The gap is 4.94 eV for K2HC3N3O3, 3.6 eV for tricalcium tungstate (Ca3WO6), 4.28 eV for BiB2O4(OH) and 4.13 eV for neodymium indate (NdInO3).